Some typical values of the bandgap are 2.73 eV for C₂₂H₂₂N₂O₂S₂, 2.0 eV for magnesium cobalt hydride (Mg₂CoH₅), 1.68 eV for magnesium nickel hydride (Mg₂NiH₄) and 2.46 eV for C₁₈H₁₄N₂O₂S₂.